How wide is the band gap in Sr2Co(BO3)2? It's 3.5 eV.

TmCrO3 is known to have a band gap of about 3.29 eV.

CrO3 possesses a band gap of 2.0 eV.

How wide is the band gap in Eu4O4Se3? It's 1.26 eV.

Bi2W2O9's band gap is 3.0 eV.

Ba2B5O9Cl's band gap is approximately 6.56 eV.